| Crystal | Eg (eV) |
|---|---|
| HoFe0.5Cr0.5O3 | 1.94 |
| Pb2Se2O7 | 3.49 |
| ScCuCa0.03O2 | 3.9 |
| PrMnO3 | 1.0 |